The bandgap is 0 eV for La2C2I2, 1.59 eV for C24H66N6O3Bi3I17, 0 eV for Y2C2Cl2, 1.0 eV for CaB6, 0 eV for Ca and 4.7 eV for Ca2GdSbO6.